Reported measurements

In the laboratory, NdNbO4 (I41/a) shows a unit cell of a = 5.34 Å, c = 11.476 Å, 13.63 Å³ per atom. In the laboratory, Ca3Fe2Si3O12 (Ia-3d, garnet) shows a unit cell of a = 12.033 Å. According to lab measurements, C3H6O5N4 (P21/c, 103 K) has a unit cell of 9.17 Å³ per atom. According to lab measurements, ZnHgC4Se4N4 (I-4, 293 K) has a unit cell of a = 11.272 Å, c = 4.698 Å, 21.32 Å³ per atom. In the laboratory, Ti3Bi4O12 (Fmmm) shows a unit cell of a = 5.448 Å, b = 5.51 Å, c = 32.84 Å, 12.97 Å³ per atom. According to lab measurements, DyNi4Al (P6/mmm) has a unit cell of a = 4.933 Å, c = 4.037 Å. In the laboratory, NaFeO2 (R-3m, powder, alpha, layered rhombohedral, hexagonal setting, 298 K) shows a unit cell of a = 3.025 Å, c = 16.094 Å. In the laboratory, P4S9 (P21/c) shows a unit cell of b = 12.637 Å, c = 13.166 Å. According to lab measurements, Zn(PO3)2 (C2/c) has a unit cell of a = 9.734 Å, b = 8.889 Å, c = 4.963 Å. In the laboratory, Co2AsClO4 (P21/m) shows a unit cell of 13.98 Å³ per atom. In the laboratory, ErSi3Ni (Cmmm, 295 K) shows a unit cell of a = 3.915 Å, b = 20.948 Å, c = 3.931 Å, 16.12 Å³ per atom. According to lab measurements, Ca3Al2Si3O12 (Ia-3d) has a unit cell of a = 11.864 Å, 10.44 Å³ per atom. According to lab measurements, ErH9C5N2O8 (C2221, 290 K) has a unit cell of a = 6.655 Å, b = 18.355 Å, c = 8.435 Å, 10.30 Å³ per atom. According to lab measurements, CsAgO (I4/mmm) has a unit cell of a = 10.243 Å, c = 6.168 Å. In the laboratory, NdCd (Pm-3m, powder) shows a unit cell of a = 3.82 Å. In the laboratory, CdAg (Pm-3m) shows a unit cell of a = 3.33 Å, 18.46 Å³ per atom. According to lab measurements, EuTiO3 (I4/mcm, powder, tetragonal perovskite, 100 K) has a unit cell of a = 5.512 Å, c = 7.816 Å. In the laboratory, C (P63/mmc, hexagonal graphite) shows a unit cell of a = 2.464 Å, c = 6.711 Å. In the laboratory, K2Cr2AsHO10 (P31, 296 K) shows a unit cell of a = 7.693 Å, c = 14.623 Å, 15.61 Å³ per atom. According to lab measurements, GdFeO3 (Pnma, powder, orthorhombic perovskite, Pbnm setting, 293 K) has a unit cell of a = 5.346 Å, b = 5.6 Å, c = 7.662 Å. In the laboratory, C7H8NO3 (P-1, 298 K) shows a unit cell of 9.51 Å³ per atom. According to lab measurements, NaCN (Pmmn, powder, 5 K) has a unit cell of a = 3.621 Å, b = 5.446 Å, c = 4.823 Å. According to lab measurements, KAlF4 (P4/mbm) has a unit cell of a = 5.043 Å, c = 6.157 Å, 13.05 Å³ per atom. In the laboratory, Fe1.89Ni0.99Pd0.12P (I-4, 295 K) shows a unit cell of a = 9.08 Å, c = 4.474 Å. According to lab measurements, BaPtSn3 (I4mm) has a unit cell of a = 4.85 Å. In the laboratory, Y0.9Gd0.1Fe2H4.3 (Fd-3m, powder, C3, cubic C15-derived hydride, 300 K) shows a unit cell of a = 8.004 Å. In the laboratory, Sb2Se3 (Pnma, powder, orthorhombic, Pnma setting, 40 K) shows a unit cell of a = 11.741 Å, b = 3.962 Å, c = 11.585 Å. In the laboratory, Sr7Pt3 (Pnma) shows a unit cell of a = 7.929 Å, b = 24.326 Å, c = 7.1 Å, 34.24 Å³ per atom. In the laboratory, Rb2GeF6 (P63mc, powder) shows a unit cell of a = 5.94 Å, c = 9.63 Å. In the laboratory, C5H5GaBr3N (P21/c, 123 K) shows a unit cell of a = 6.662 Å, b = 16.146 Å. In the laboratory, C7H15N3O6 (P1, 105 K) shows a unit cell of 8.51 Å³ per atom. In the laboratory, Nb3Pb (Pm-3n) shows a unit cell of a = 5.27 Å, 18.30 Å³ per atom.